| composition | unit cell, experimental |
|---|---|
| Ba4GaN3O (Pbca, 293 K) | a = 7.813 Å, b = 25.645 Å, c = 7.916 Å, 22.03 Å³ per atom |
| Nb0.333Cr0.667 (Im-3m) | a = 3.04 Å |
| KFeSiO4 (Pna21, powder) | c = 5.478 Å |
| LaMgSnH (Pnma, powder, TiNiSi-type hydride, Pnma setting) | a = 8.163 Å |
| H8C5N4O (P21/c, 123 K) | 9.65 Å³ per atom |
| Ba2CdP2 (Cmc21, 200 K) | b = 17.015 Å |
| LuMgCu4 (F-43m) | a = 7.129 Å |
| Cr0.94Mo0.06Si2 (P6222, 94% dense) | a = 4.439 Å, c = 6.374 Å |
| SrTmCuTe3 (Cmcm, 293 K) | b = 14.404 Å |
| YbAgS2 (I41/amd) | a = 5.356 Å, c = 11.803 Å, 21.16 Å³ per atom |
| CaGa (Cmcm) | a = 4.193 Å, b = 11.447 Å, c = 4.385 Å |
| FeMg0.5Si0.5O3 (R3, ordered corundum derivative, hexagonal setting) | a = 4.941 Å, c = 13.319 Å |
| GaFe (R-3m, powder) | a = 12.437 Å, c = 7.764 Å |
| Ce6Pd13Zn4 (Im-3m, polycrystal, 295 K) | a = 9.621 Å |
| Ba2ScNbO6 (Fm-3m, powder) | a = 8.234 Å |
| Rb2Ag4S3 (C2/m, 294 K) | a = 17.808 Å, b = 4.31 Å, c = 11.799 Å |
| V2CdO6 (C2/m) | a = 9.359 Å, b = 3.568 Å, c = 6.98 Å |
| Co3In2S2 (R-3m, powder, 295 K) | a = 5.318 Å, c = 13.665 Å |
| S (Fddd) | a = 10.467 Å, b = 12.87 Å, c = 24.493 Å, 25.78 Å³ per atom |
| SrCaSi (Pnma) | a = 8.108 Å, b = 4.944 Å, c = 9.17 Å, 30.63 Å³ per atom |
| Os (P63/mmc) | a = 2.734 Å, c = 4.32 Å |
| SiH8C6N4F6 (Cmmm, 293 K) | a = 6.54 Å, b = 10.739 Å, c = 6.74 Å, 9.47 Å³ per atom |
| Ba2Si3O8 (P21/c, powder) | a = 12.477 Å, b = 4.685 Å, c = 13.943 Å |
| H9C6NO2 (C2/c, 100 K) | 9.18 Å³ per atom |